The accepted value for the band gap of FeAgO2 is about 1.82 eV. Another example is CuFeS2, with a band gap of 0.53 eV. The accepted value for the band gap of PrFeO3 is about 1.99 eV. FeP4 has a 0.32 eV band gap. Another example is FeCr2O4, with a band gap of 2.5 eV. What is the band gap of FeB4? It has none, as it is a metal. E_g(TlFeTe2) = 0.42 eV. UFe4P12 possesses a band gap of around 0.05 eV. It takes 1.94 eV to lift an electron across the band gap of HoFe0.5Cr0.5O3. The band gap of Ca2FeOsO6 is 1.2 eV.